Measured properties

CaCo1.86As2 (I4/mmm, 10 K) by measurement -> unit cell a = 3.985 Å, c = 10.202 Å